Band gap
- Cu2ZnSn0.5Ge0.5S4: 1.94 eV
- Hf₃Fe(CuS₄)₂: 0.22 eV
- RbHfCuS₃: 1.7 eV
- EuErCuSe₃: 1.79 eV